Reported measurements

[lab-measured] Ni3P (I-4, down to 2 K, by SQUID magnetometry): magnetic order = none
[lab-measured] HoCrWO6 (Pna21, powder, polar orthorhombic, ordered Cr/W, 2 K): magnetic order = antiferromagnetic
[lab-measured] Mn(CrS2)2 (Fd-3m, in a Yafet-Kittel pattern, at low temperature): magnetic order = ferrimagnetic
[lab-measured] SmOs4Sb12 (Im-3, of the Sm moments, with a moment far below a free Sm³⁺ ion's, for Sm): magnetic order = ferromagnetic
[lab-measured] Sr2MnMoO6 (P21/c, of the Mn moments, for Mn): magnetic order = antiferromagnetic
[lab-measured] EuOs4Sb12 (Im-3, by magnetisation measurements, on a single crystal, at low temperature): magnetic order = ferromagnetic
[lab-measured] UIr (P21, at low temperature): magnetic order = ferromagnetic
[lab-measured] CeSnPd (Pnma, in a spiral pattern, by neutron diffraction, at low temperature): magnetic order = antiferromagnetic
[lab-measured] Gd0.4Tb0.6Co2 (Fd-3m, cubic Laves phase C15 (MgCu2 type), 2 K): magnetic order = ferrimagnetic
[lab-measured] SmBi (Fm-3m, down to 1.8 K, by magnetic susceptibility, on a single crystal): magnetic order = antiferromagnetic
[lab-measured] Nd2NaRuO6 (P21/c, powder, monoclinic double perovskite, 4 K): magnetic order = antiferromagnetic
[lab-measured] NaTiSi2O6 (P-1, with the spins paired in singlets, by magnetic susceptibility): magnetic order = none
[lab-measured] CePt5 (P6/mmm): magnetic order = antiferromagnetic
[lab-measured] HfCo2 (Fd-3m): magnetic order = none
[lab-measured] Pr2Pt3Si5 (Ibam, down to 2 K, by specific heat, on a polycrystal): magnetic order = none
[lab-measured] BiMnO3 (C2/c, monoclinic distorted perovskite): magnetic order = ferromagnetic